For NH4Zn2BO3Cl2, the band gap is 6.53 eV. The valence and conduction bands of CuAlBrCl3 are separated by approximately 4.39 eV. Hg3Se2Cl2 is a wide-gap material with a band gap of 3.2 eV. Consider CuCl, which has a band gap of about 3.4 eV. $E_g$(Cs3Sb2Cl9) = 3.0 eV. Li6PS5Cl is known to have a band gap of around 3.88 eV.